Reported measurements

[experimental] Rb3Li4B7O14 (P3121, 296 K): unit cell = a = 6.877 Å, c = 25.923 Å, 12.64 Å³ per atom
[experimental] CuCo2S3.2Se0.8 (Fd-3m, 295 K): unit cell = a = 9.571 Å
[experimental] NaCl (Fm-3m, 298 K): unit cell = a = 5.64 Å
[experimental] HfRuGe (P-62m): unit cell = a = 6.715 Å, c = 3.726 Å
[experimental] Tb3Ni13B2 (P6/mmm): unit cell = a = 4.954 Å, c = 10.887 Å, 12.86 Å³ per atom
[experimental] SmSb2O4Cl (P4/ncc): unit cell = c = 17.652 Å
[experimental] AgCeMo2O8 (I-4): unit cell = a = 5.335 Å, c = 11.688 Å
[experimental] La3Ni12.66B2.34 (P6/mmm): unit cell = a = 5.089 Å, c = 10.97 Å
[experimental] H14RuS2N4O6 (P21/c): unit cell = 8.57 Å³ per atom
[experimental] Li0.928Mg0.036NbO3 (R3c, doped, ferroelectric R3c): unit cell = a = 5.147 Å, c = 13.858 Å
[experimental] PbBiVO5 (P-1, 298 K): unit cell = a = 5.609 Å, b = 7.111 Å, c = 7.298 Å
[experimental] CeVO3 (Pm-3m): unit cell = a = 3.9 Å, 11.86 Å³ per atom
[experimental] Pr2BiN (P4/nmm): unit cell = a = 4.718 Å, c = 9.295 Å
[experimental] Bi4Br3ClO4 (P4/nmm): unit cell = a = 3.912 Å, c = 7.93 Å
[experimental] V (Im-3m): unit cell = a = 3.027 Å, 13.86 Å³ per atom
[experimental] CsPrC2O6 (P-1): unit cell = 14.95 Å³ per atom
[experimental] SnH17C6N (P-1, 123 K): unit cell = 9.51 Å³ per atom
[experimental] CrH9Br3N3 (P-1, 293 K): unit cell = 12.55 Å³ per atom
[experimental] K4W2Cl10O (I4/mmm): unit cell = a = 7.132 Å, c = 17.648 Å, 26.40 Å³ per atom
[experimental] H14PdC4N2Cl4 (P21/c, 293 K): unit cell = 10.59 Å³ per atom
[experimental] HoPdBi (F-43m, half-Heusler): unit cell = a = 6.605 Å
[experimental] SrBPO5 (P3121): unit cell = a = 6.849 Å, c = 6.816 Å, 11.54 Å³ per atom
[experimental] La1.85Ba0.15CuO4 (Cmce, 90 K): unit cell = b = 13.243 Å
[experimental] La3Al (Pm-3m, 100 K): unit cell = a = 5.053 Å
[experimental] FeSbS (P21/c): unit cell = 16.59 Å³ per atom
[experimental] K4Zr5O12 (P-3m1): unit cell = a = 5.821 Å, c = 10.437 Å, 14.58 Å³ per atom
[experimental] DyRuAsO (P4/nmm): unit cell = a = 4.022 Å
[experimental] Rb2U2Cr2O17 (P21/c, 296 K): unit cell = 18.07 Å³ per atom
[experimental] BaLa2CoS5 (I4/mcm): unit cell = a = 7.918 Å, c = 13.557 Å, 23.61 Å³ per atom
[experimental] MnWO4 (P2/c): unit cell = 11.58 Å³ per atom
[experimental] C4H7N9 (P21/c, 200 K): unit cell = 9.83 Å³ per atom
[experimental] Gd2Mo3O12 (Pba2): unit cell = a = 10.386 Å, b = 10.419 Å, c = 10.7 Å, 17.03 Å³ per atom